Energy gap
- tantalum triselenide: 0 eV
- KTaO3 (perovskite): 3.57 eV
- PtTa: 0 eV
- SrTa2O6 (orthorhombic): 4.4 eV
- Ga2SnTa5: 0 eV
- tantalum disilicide (TaSi2): 0 eV